Measured properties

| formula | value [nm], measured |
|---|---|
| TiAl (P4/mmm, polycrystal, 295 K): Lattice parameter a of the four-atom face-centred L10 cell (√2 times the primitive a) of γ-TiAl holding 1.1 at% W and 50.8 at% Al; an absolute value, not a change | 0.3996 |